CaPtSi3 is a metal ($E_g$ = 0 eV). Ta3Si is a metal, with no bandgap. Tl4SiS4 is a semiconductor. Its bandgap is 2.2 eV. With a bandgap of around 2.62 eV, Cu2BaSiSe4 is a semiconductor. SiP possesses a bandgap of about 1.71 eV. The bandgap of CeCoSi3 is 0 eV, as it is metallic. The conduction band of La2SnSe5 lies approximately 1.65 eV above its valence band. The conduction band of Cu2NiSnSe4 lies 1.1 eV above its valence band. LaFS0.51Se0.49 possesses a bandgap of around 2.35 eV. The conduction band of Ba3SnSb2Se8 lies about 0.97 eV above its valence band.